TlInSe2 is known to have a band gap of approximately 1.21 eV. How wide is the band gap in Tl2SnS3? It's about 1.44 eV. It takes 0.34 eV to lift an electron across the band gap of Tl4PbSe3. Tl2Hg3S4 exhibits a band gap of 2.05 eV.